| Compound | Band-gap energy (eV) |
|---|---|
| Tl2GeTe5 | 0.17 |
| Mo3Ge | 0 |
| Tl2Ge2S5 | 2.6 |
| Li2PbGeS4 | 2.41 |